What is the band gap of Ba3LaNb3O12? It is approximately 4.07 eV. Triniobium octachloride (Nb3Cl8) is known to have a band gap of 1.12 eV. Nb5Se4 has no band gap: it is a metal. Niobium monoboride has no band gap: it is a metal. Lanthanum niobate is a wide-gap material. Its band gap is 4.35 eV. Niobium pentachloride is a semiconductor with a band gap of 2.7 eV.